How wide is the band gap in dicalcium diphosphate? It's about 8.3 eV.

The band gap is 3.9 eV in ScCuCa0.03O2, against 2.19 eV in Ca2FeClO3.

Monocalcium ferrite (CaFe2O4) is a semiconductor with a band gap of 1.9 eV.